| Crystal | Band gap (eV) |
|---|---|
| V5O9 | 0.2 |
| Bi2InNbO7 | 2.7 |
| LiNb0.25Ta0.75O3 | 4.18 |
| CaGdAlO4 | 4.5 |